Researchers measured LaIr3 (R-3m, at a low temperature, from the heat capacity, on a polycrystal) and found that its Sommerfeld coefficient is 12 mJ/(mol K²).
Researchers measured UB12 (Fm-3m) and found that its Sommerfeld coefficient is 20 mJ/(mol K²).
Researchers measured Pt (Fm-3m, from measured heat capacities) and found that its Sommerfeld coefficient is 6.5 mJ/(mol K²).
When LaRu4Sb12 (Im-3) is measured, the Sommerfeld coefficient is 37 mJ/(mol K²).
Researchers measured Pd (Fm-3m) and found that its Sommerfeld coefficient is 9.4 mJ/(mol K²).
Researchers measured CeCo9Si4 (I4/mcm, roughly, from the heat capacity) and found that its Sommerfeld coefficient is 190 mJ/(mol K²).
Researchers measured LuOs3B2 (P6/mmm, below 5 K, from the heat capacity, on a polycrystal) and found that its Sommerfeld coefficient is 18 mJ/(mol K²).
Researchers measured CsFe2As2 (I4/mmm, from 1.9 to 10 K, from the normal-state heat capacity, on a single crystal) and found that its Sommerfeld coefficient is 184 mJ/(mol K²).
Researchers measured LuNi4P2 (P42/mnm, below 10 K, from the heat capacity, on a polycrystal) and found that its Sommerfeld coefficient is 16 mJ/(mol K²).
When Ba(FeSb3)4 (Im-3, by relaxation calorimetry, on a polycrystal) is measured, the Sommerfeld coefficient is 115 mJ/(mol K²).
When MnGa4 (Im-3m, at low temperatures, by relaxation calorimetry, on several crystals glued together) is measured, the Sommerfeld coefficient is 9.2 mJ/(mol K²).
When UCu2Si2 (I4/mmm, from the specific heat, on a single crystal) is measured, the Sommerfeld coefficient is 20 mJ/(mol K²).
When Co2MnGa (Fm-3m, below 20 K, from the heat capacity, on a single crystal) is measured, the Sommerfeld coefficient is 12 mJ/(mol K²).
Researchers measured CeNi (Cmcm, at a low temperature) and found that its Sommerfeld coefficient is 85 mJ/(mol K²).
Researchers measured Ca (Fm-3m, from the heat capacity) and found that its Sommerfeld coefficient is 2.9 mJ/(mol K²).
When Bi2Pd (C2/m, from the heat capacity, on a single crystal) is measured, the Sommerfeld coefficient is 3.6 mJ/(mol K²).
When LiRh (P-6m2, at low temperatures, from the specific heat, on single crystals) is measured, the Sommerfeld coefficient is 7.2 mJ/(mol K²).
Researchers measured Sr2FeMoO6 (I4/mmm, roughly, from 0.45 to 3 K, from the heat capacity, on a polycrystal) and found that its Sommerfeld coefficient is 12 mJ/(mol K²).